Measured properties

- FeSi (P213, polycrystal): Approximate spontaneous magnetic moment, per Fe atom, in the helimagnetic state of B20 FeSi with 50% of the Fe replaced by Rh, Fe0.5Rh0.5Si: value (experimental) 0.48 muB per Fe atom
- AlSb (F-43m, film, 10 K): Saturation magnetic moment at 10 K, averaged over all Fe atoms, in AlSb with 10% of the Al replaced by Fe (only part of the Fe is thought to join the ferromagnetism): value (experimental) 1.83 muB per Fe atom
- Al(FeB)2 (Cmmm, powder, 20 K): Ordered moment per Fe atom in ferromagnetic AlFe2B2 at 20 K, with all Fe moments parallel along the a axis (propagation vector k = 0); uncertainty 0.3 muB: value (experimental) 1.4 muB per Fe atom
- Fe (Fm-3m, film, (100) face, 110 K): Spin moment per Fe atom of fcc Fe(001) films up to 4 monolayers thick on Cu(100) at 110 K, where the whole film is ferromagnetic and high-spin; the average falls to 0.8 muB at 5 to 10 monolayers: value (experimental) 2.8 muB per Fe atom